Laboratory data

According to lab measurements, Al2SiO5 (P-1) has a unit cell of 9.13 Å³ per atom.